Experimental results

By experiment, one obtains for Co (P63/mmc) a Young's modulus of 202.7 GPa.
Measurements on C (Fd-3m, doped, diamond) yield a Young's modulus of 1137 GPa.
By experiment, one obtains for Re (P63/mmc) a Young's modulus of 463 GPa.
By experiment, one obtains for EuPO4 (P21/c, polycrystal) a Young's modulus of 162 GPa.
Measurements on Cu6Sn5 (C2/c, polycrystal) yield a Young's modulus of 124 GPa.
By experiment, one obtains for Ni3Sn4 (C2/m, polycrystal) a Young's modulus of 118.4 GPa.
Measurements on Cr2AlC (P63/mmc) yield a Young's modulus of 288 GPa.
By experiment, one obtains for Ga2Se3 (F-43m) a Young's modulus of 60.5 GPa.
Measurements on Sc0.15Y0.4Er0.5Yb0.5Lu0.45Si2O7 (C2/m) yield a Young's modulus of 204 GPa.
By experiment, one obtains for LaFe4Sb12 (Im-3) a Young's modulus of 141 GPa.
By experiment, one obtains for Fe3.05Ge0.95N0.86 (I4/mcm, film) a Young's modulus of 156 GPa.
Measurements on OsB2 (Pmmn, polycrystal) yield a Young's modulus of 410 GPa.